silicon dioxide (SiO₂)
Bandgap: 9.0 eV

silver(I) oxide
Bandgap: 1.2 eV

Al0.2Ga1.8O3
Bandgap: 4.79 eV

nickel(II) aluminate (NiAl₂O₄)
Bandgap: 3.34 eV